Band gap
- lithium niobate: 4.0 eV
- Ag2Nb4O11: 3.1 eV